Reported measurements

ZnNi (Pm-3m): Eutectoid temperature on the Zn-rich side, below which CsCl-type beta NiZn (54.3 at.% Zn) changes to tetragonal P4/mmm NiZn (52.2 at.% Zn) plus some gamma phase; the CsCl type is the high-temperature form | measured | value 675 degC
MgMoN2 (P63/mmc, film): Heating temperature above which a metastable rocksalt MgMoN2 film, with no long-range Mg/Mo order, converts to the layered hexagonal phase with Mg and Mo ordered in alternating (0001) planes. This is a kinetic onset that also changes Mo from octahedral to trigonal-prismatic coordination, not an equilibrium order-disorder temperature | measured | value 700 degC
Ta2C (P-3m1, polycrystal): Carbon-sublattice ordering temperature of Zr-saturated Ta2C, with about 22% of the Ta replaced by Zr: on cooling, the high-temperature beta phase decomposes eutectoidally into ordered alpha-(Ta,Zr)2C (about 20% Zr), metal and monocarbide. Zr lowers the transition, which in Zr-free Ta2C lies between 1930 degC (carbon-rich side) and 2180 degC (metal-rich side) | measured | value 1820 degC
TiPt (Pmma): Martensite finish temperature Mf (cubic B2 to orthorhombic B19, on cooling) of TiPt with 10% of the Ti replaced by Zr (Ti45Zr5Pt50); Zr lowers it from 1012 degC in undoped TiPt | measured | value 840 degC
MnAlCu2 (Fm-3m, polycrystal): Chemical order-disorder temperature between the L21 (Heusler) and B2 orders in stoichiometric Cu2MnAl, the reference for alloys in which Cu replaces Mn | measured | value 644 degC
LaNbO4 (C2/c, polycrystal, 90% dense): Temperature of the transition from monoclinic fergusonite to tetragonal scheelite in LaNbO4 with 10% of Nb replaced by As (undoped: 495 degC) | measured | value 340 degC
VO2 (P42/mnm, film): Temperature below which metallic rutile VO2 orders into the V-V dimerised monoclinic semiconductor (mean of heating and cooling), with 0.5% of V replaced by Ge; raised from 66.3 °C in the undoped film | measured | value 69.6 degC
BaTiO3 (Pm-3m): Ferroelectric Curie temperature (tetragonal to cubic transition, approximate) of BaTiO3 with a nominal 1.0 mol% Nb on the Ti site, lowered from about 125 degC in pure BaTiO3 | measured | value 87 degC
TiPt (Pmma): Martensite start temperature Ms (cubic B2 to orthorhombic B19, on cooling) of TiPt with 10% of the Ti replaced by Zr (Ti45Zr5Pt50); Zr lowers it from 1025 degC in undoped TiPt | measured | value 897 degC
MnO2 (Fd-3m, powder): Temperature of the exothermic DSC peak at which spinel λ-MnO2 (Fd-3m) converts irreversibly to rutile β-MnO2 on heating at 10 °C/min in air. It is a kinetic, rate-dependent temperature, not an equilibrium one; the heat release shows that rutile is lower in enthalpy than the spinel form | measured | value 270 degC
Ti (P63/mmc, polycrystal): Eutectoid temperature of Ti-Sc, at 8.5 wt% Sc (about 9 at%): the temperature above which Sc-saturated hcp (alpha) Ti and hcp Sc transform on heating to the bcc (beta) solid solution | measured | value 875 degC
LaNbO4 (I41/a): Temperature of the monoclinic (fergusonite) to tetragonal (scheelite) structural transition in undoped LaNbO4, the reference point for the As-substituted series; tetragonal above it | measured | value 495 degC